Some typical values of the band gap are 0.6 eV for FeAsSe and 1.69 eV for Ce4Se3O4.